| Material | E_g (eV) |
|---|---|
| Ca(ZnSb)₂ | 0.26 |
| yttrium platinum antimonide | 0.16 |
| GaAs0.2Sb0.8 | 0.68 |
| cesium antimony chloride (Cs₃Sb₂Cl₉) | 3.0 |
| Sn₃Sb₂ | 0 |
| Pb₁₀Ag₃Sb₁₁S₂₈ | 1.39 |